Laboratory data

When HfFe6Ge6 (P6/mmm) is measured, the unit cell is a = 5.025 Å, c = 8.015 Å, 13.48 Å³ per atom. When MnAlNi2 (Pm-3m) is measured, the unit cell is a = 2.909 Å.